Laboratory data

HI (Fm-3m) by measurement -> melting point 222.5 K
DyZn2 (Imma) by measurement -> melting point 1323 K
Ge3Pb5O11 (P-6) by measurement -> melting point 1011 K
C14H18Br2I2N2 (P-1) by measurement -> melting point 383 K
NaBH4 (Fm-3m, powder) by measurement -> melting point 776 K
LuCl3 (C2/m) by measurement -> melting point 1198 K
Al2Er (Fd-3m) by measurement -> melting point 1728 K
CoB (Pnma) by measurement -> melting point 1733 K
SnPSe3 (P21/c) by measurement -> melting point 947 K
Tl4PbTe3 (I4/mcm, polycrystal) by measurement -> melting point 893 K
SnCl2 (Pnma) by measurement -> melting point 520 K
Mg2Sn (Fm-3m) by measurement -> melting point 1051 K
LaInO3 (Pnma, roughly) by measurement -> melting point 2150 K
Ba2Mg(BO2)6 (R-3) by measurement -> melting point 1273 K
Mg2Pb (Fm-3m) by measurement -> melting point 823.1 K
C4HClN2S2 (P21/c, 5-layer polytype) by measurement -> melting point 386 K
LaAu (Cmcm) by measurement -> melting point 1598 K
Sb2Se3 (Pnma) by measurement -> melting point 884.1 K
C15H32 (Fmmm) by measurement -> melting point 283.1 K
Eu2O3 (Im-3m) by measurement -> melting point 2598 K
Ag3SbS3 (R3c) by measurement -> melting point 759 K
Pb (Fm-3m) by measurement -> melting point 601 K
Pt (Fm-3m) by measurement -> melting point 2042 K
Zr2Ni7 (C2/m) by measurement -> melting point 1711 K